formula & method & unit cell \\
\hline
ZrS2 (P-3m1, 290 K) & experiment & a = 3.66 Å \\
FeCO3 (R-3c) & experiment & a = 4.69 Å, c = 15.36 Å \\
Yb5Bi3 (Pnma) & experiment & a = 12.64 Å, b = 9.72 Å, c = 8.41 Å, 32.3 Å³ per atom \\
Ce2O2S (P-3m1, powder) & experiment & c = 6.88 Å \\
K2CuF4 (I4/mmm) & experiment & a = 4.15 Å, c = 12.73 Å, 15.6 Å³ per atom \\
SrMg2Sb2 (P-3m1, polycrystal) & experiment & a = 4.7 Å, c = 7.82 Å \\
C6H7FO3 (P1, 150 K) & experiment & a = 5.17 Å, b = 5.28 Å, c = 6.08 Å \\
HoSb (Fm-3m) & experiment & a = 6.13 Å, 28.8 Å³ per atom \\
LaCoO3 (R-3c, powder, 293 K) & experiment & a = 5.44 Å, c = 13.1 Å \\
LaSnPt (Pnma, powder) & experiment & a = 7.56 Å, b = 4.66 Å, c = 8.05 Å \\
Fe2.76Ge0.94Te2 (P63/mmc) & experiment & a = 3.95 Å, c = 16.4 Å \\
Li3SbS3 (Pna21, 293 K) & experiment & a = 7.97 Å, b = 6.79 Å, c = 10.09 Å \\